Ba₂MgMoO₆ exhibits a band gap of about 2.7 eV. MgAl is a metal (E_g = 0 eV). Sr₂MgSi₂O₇ (E_g = 7.0 eV) is an insulator. For Cu₂MgSiS₄, the band gap is approximately 3.2 eV. Consider Cd0.45Mg0.55Se, which has a band gap of approximately 2.82 eV. The band gap of NbMg₂ is 0 eV, as it is metallic. CeMg is metallic, so its band gap is 0 eV. Zn0.4Mg0.6WO4 is a wide-gap material whose band gap is around 4.76 eV. Mg3Sb1.1Bi0.9 is a narrow-gap material with a band gap of 0.24 eV. The band gap of MgY₆Si₂S₁₄ is approximately 2.26 eV.